LuPd2Sn is a metal (E_g = 0 eV). It takes 2.2 eV to lift an electron across the band gap of LuRhO3. PrLuSe3 is a semiconductor. Its band gap is around 1.56 eV. The band gap of LuFeO3 is 2.06 eV.